Band-gap energy
- Ti0.95Sb0.05O2: 3.1 eV
- Sr0.95Ti0.995Cu0.005O3: 3.3 eV
- ZrTiO4: 3.65 eV
- Ti2AlC: 0 eV
- TiRh: 0 eV
- BaTi2O5: 3.4 eV
- Ti0.77Ge0.23O2: 3.03 eV
- TiSnO3: 1.82 eV
- TiOCl: 1.8 eV
- MgTi2(PO5)2: 3.37 eV